compound, source, unit cell
CdC4N6 (Pnnm), lab-measured, "a = 6.246 Å, b = 7.529 Å, c = 7.683 Å, 16.42 Å³ per atom"
"Po (Pm-3m, 283 K)", lab-measured, "a = 3.345 Å, 37.43 Å³ per atom"
"CuCrSnS4 (Fd-3m, 96.36% dense, 300 K)", lab-measured, a = 10.172 Å
"CaRu2P2 (I4/mmm, powder, 122-type tetragonal)", lab-measured, a = 4.044 Å
SrFe2As2 (Fmmm), lab-measured, "a = 5.518 Å, b = 5.578 Å, c = 12.296 Å, 18.92 Å³ per atom"
ICl (P21/c), lab-measured, 35.72 Å³ per atom
"Ga2Te2Cl7 (P21/c, 296 K)", lab-measured, 29.99 Å³ per atom
"C5H4ON2Cl2 (Pna21, 100 K)", lab-measured, "a = 13.655 Å, b = 3.929 Å, c = 13.027 Å, 12.48 Å³ per atom"
CoS (P63/mmc), lab-measured, "a = 3.367 Å, c = 5.16 Å, 12.66 Å³ per atom"
"C2H3Br (P21/c, 143 K)", lab-measured, 12.15 Å³ per atom
"C9H9NO3 (P-1, 90 K)", lab-measured, 9.67 Å³ per atom
"FeAsS (P21/c, 298 K)", lab-measured, "a = 5.761 Å, b = 5.684 Å, c = 5.767 Å"
Mo0.98Fe0.02 (Im-3m), lab-measured, a = 3.144 Å
RbNa3SnO4 (I41/a), lab-measured, "a = 12.796 Å, c = 15.108 Å, 17.18 Å³ per atom"
"ZrCoH3 (Cmcm, powder, 298 K)", lab-measured, "a = 3.527 Å, b = 10.463 Å, c = 4.343 Å"
"(CH(NH2)2)2SnI6 (Fm-3m, powder)", lab-measured, a = 12.336 Å
"C5H5OS (P21, 293 K)", lab-measured, 10.77 Å³ per atom
Nb1.029Ta1.002Ti0.969O0.017 (Im-3m), lab-measured, a = 3.296 Å
"Na2CuC4O4N6H6 (P2/c, 150 K)", lab-measured, 11.10 Å³ per atom
BiSBr0.402Cl0.598 (Pnma), lab-measured, "a = 7.965 Å, b = 4.023 Å, c = 9.869 Å"
"Sb2BrF15 (P21/c, 243 K)", lab-measured, 14.96 Å³ per atom
"BaSn3 (P63/mmc, hexagonal Ni3Sn type, 300 K)", lab-measured, "a = 7.254 Å, c = 5.5 Å"
BaSO4 (Pnma), lab-measured, "a = 8.884 Å, b = 5.456 Å, c = 7.157 Å, 14.45 Å³ per atom"
BaTeO3 (P21/m), lab-measured, "a = 4.633 Å, b = 5.943 Å, c = 7.104 Å"